Measured properties

formula, source, unit cell
GaPd2 (Pnma), lab-measured, "a = 5.493 Å, b = 4.064 Å, c = 7.814 Å, 14.54 Å³ per atom"
SrTi0.97Co0.03O3 (Pm-3m), lab-measured, a = 3.893 Å
Gd3InN (Pm-3m), lab-measured, "a = 4.863 Å, 23.00 Å³ per atom"
LiCaPO4 (P31c), lab-measured, "a = 7.525 Å, c = 9.966 Å, 11.63 Å³ per atom"
"Fe5PB2 (I4/mcm, tetragonal Cr5B3-type)", lab-measured, "a = 5.482 Å, c = 10.332 Å"
"C5H5ON5 (P212121, 295 K)", lab-measured, "a = 5.579 Å, b = 7.658 Å, c = 14.79 Å, 9.87 Å³ per atom"
Ba3Pb5 (Cmcm), lab-measured, "a = 11.154 Å, b = 9.053 Å, c = 11.38 Å"
KBr (Fm-3m), lab-measured, "a = 6.6 Å, 35.94 Å³ per atom"
"C4H11N3O3 (P21/c, 120 K)", lab-measured, b = 17.513 Å
RbVF3 (Pm-3m), lab-measured, a = 4.17 Å
FeCuS2 (P-4m2), lab-measured, "a = 3.727 Å, c = 5.194 Å, 18.03 Å³ per atom"
"C7H4O (P21/c, 260 K)", lab-measured, 9.93 Å³ per atom
"H14PbC6I4N4 (Pnma, 293 K)", lab-measured, "a = 8.637 Å, b = 20.346 Å, c = 9.785 Å, 14.82 Å³ per atom"
NaAuCl4 (P21/c), lab-measured, 26.29 Å³ per atom
Zn3CdSe4 (F-43m), lab-measured, a = 5.793 Å
Fe3BO5 (Pbam), lab-measured, "a = 9.5 Å, b = 12.4 Å, c = 3.1 Å, 10.14 Å³ per atom"